Reported measurements

composition, source, bulk modulus [GPa]
"CaCrO4 (I41/amd, powder)", experimental, 104
"LaN (Fm-3m, powder, rocksalt (B1), 300 K)", experimental, 135
"MgAl2O4 (Fd-3m, 295 K)", experimental, 199
"AgI (P63mc, 295 K)", experimental, 24
"RbCl (Pm-3m, extrapolated to zero pressure, where this structure is unstable, at 300 K, by x-ray diffraction under compression, on a polycrystal)", experimental, 20
C6Cl6 (P21/c), experimental, 8.4
"TiO2 (Pbcn, powder)", experimental, 258
"MgAl2O4 (Fd-3m, normal spinel)", experimental, 193
MgWO4 (P2/c), experimental, 144
"Bi4O7 (P-1, powder)", experimental, 101
VB2 (P6/mmm), experimental, 262
"CeB6 (Pm-3m, simple cubic hexaboride, 300 K)", experimental, 166
"Nb2AlC (P63/mmc, powder)", experimental, 208
"CaB6 (Pm-3m, powder)", experimental, 170
"Cs4PbCl6 (R-3c, trigonal phase I, 300 K)", experimental, 13
"MoP (P-6m2, powder, WC-type hexagonal, 300 K)", experimental, 213
"Ba2Y(CuO2)4 (Cmmm, powder)", experimental, 108
"Ca3Cr2(SiO4)3 (Ia-3d, 300 K)", experimental, 162
"Mo (Im-3m, body-centred cubic)", experimental, 261
"MgCO3 (R-3c, calcite type)", experimental, 112
"LaFeAsO (P4/nmm, powder)", experimental, 100
MgTi2O5 (Cmcm), experimental, 158
"FeCo (Pm-3m, 300 K)", experimental, 188
RuN2 (Pnnm), experimental, 330
"CuGaO2 (R-3m, powder, delafossite)", experimental, 202
Tl1.8Cd0.2Mn2O7 (Fd-3m), experimental, 200
Ca0.975Sr0.025CO3 (Pnma), experimental, 69
"BaSO4 (Pnma, powder, barite-type orthorhombic, 300 K)", experimental, 59
"Gd2O3 (C2/m, powder)", experimental, 114
SiO2 (P41212), experimental, 12
"Ni4Sb8.2Sn3.8 (Im-3, 99% dense, 295 K)", experimental, 74
"Al(FeB)2 (Cmmm, 298 K)", experimental, 162